Experimental results

- Gd2Zr2O7 (Fd-3m, powder): Young's modulus (measured) 205 GPa
- MnAlCu2 (Fm-3m, 300 K): Young's modulus (measured) 132.2 GPa